Sr2GaNbO6 exhibits a band gap of 3.8 eV. LiNb0.55Ta0.45O3 is characterized by a band gap of around 3.97 eV. Nb2AsC is metallic, so its band gap is 0 eV. Ba3LaNb3O12 possesses a band gap of 4.07 eV.